| Material | Eg (eV) |
|---|---|
| TeI (α) | 1.32 |
| CsZnGdTe₃ | 2.12 |
| K₂Cd₂Te₃ | 1.93 |
| CaTe | 4.1 |